Band gap
- La3NbO7: 3.9 eV
- Pb2V3Se5O18: 3.14 eV
- Cd3Se3O10: 4.39 eV
- NaSc(SeO3)2: 5.5 eV
- DyNbO4: 4.93 eV
- ScCuCa0.03O2: 3.9 eV